What is the band gap of CuV2S4? It has none, as it is a metal. Take the band gap of Cu2Te to be approximately 1.04 eV. CuCo2O4 is a semiconductor whose band gap is around 1.38 eV. The band gap in CuInS0.4Se1.6 amounts to around 0.99 eV. What is the band gap of Cu2V2O7? It is 2.2 eV. How wide is the band gap in Cu0.75Ag0.2InTe2? It's around 0.93 eV.